Values from experiment

When GaAgSe2 (I-42d, 295 K) is measured, the thermal conductivity is 1.1 W/(m K).
Researchers measured SiC (F-43m, 290 K) and found that its thermal conductivity is 340 W/(m K).
Researchers measured CsSnBr3 (Pm-3m, 295 K) and found that its thermal conductivity is 0.6 W/(m K).
When YbZn2Sb2 (P-3m1, subtracted, 295 K) is measured, the thermal conductivity is 2.37 W/(m K).
Researchers measured Y2O3 (Ia-3, polycrystal, 99.99% dense, 295 K) and found that its thermal conductivity is 14.8 W/(m K).
When NbAlRu2 (Fm-3m, polycrystal, subtracted, 300 K) is measured, the thermal conductivity is 5.6 W/(m K).
When Lu2O3 (Ia-3, 295 K) is measured, the thermal conductivity is 12.2 W/(m K).
When Ge0.875Sn0.125 (Fd-3m, 700 nm, 295 K) is measured, the thermal conductivity is 5.2 W/(m K).